Table 1. Band gap of some solids
Material	Eg (eV)
K₂Sn₂S₅	2.36
Ga₄SnSe₇	2.55
BaHgSnSe₄	1.98
BaSn₃	0
Mn₃Sn	0
Cs₂SnGeBr₆	1.9
Nb₅GaSn₂	0
Li₂SnS₃	2.38
Ga₂SnTa₅	0
YbCdSn	0